Some typical values of the band-gap energy are 0 eV for SrRbFe4As4, 1.94 eV for Rb2Gd4Cu4S9, 2.45 eV for Rb1.56Ni0.78Ti7.22O16 and 2.37 eV for RbAuCl4.